SrZnSnS4
Band gap: 2.83 eV

BaZn(TeO3)Cl2
Band gap: 4.48 eV

zinc monoarsenide (ZnAs)
Band gap: 0.9 eV

CeZn
Band gap: 0 eV

Zn2In2S5
Band gap: 2.62 eV

ZnHg3S2Cl4
Band gap: 2.65 eV